Sr2CoGe2S6O
Bandgap: 2.77 eV

Sr2TiO3F2
Bandgap: 3.36 eV

SrPbO3
Bandgap: 1.76 eV

SrCdSnS4
Bandgap: 2.05 eV

Ca2.5Sr0.5Ti2O7
Bandgap: 3.9 eV

KSrPS4
Bandgap: 3.92 eV

Sr2ZnCu2(SeO)2
Bandgap: 2.16 eV

Sr3GeOSe4
Bandgap: 3.52 eV

Sr2InO3CuS
Bandgap: 2.29 eV

SrCu2As2
Bandgap: 0 eV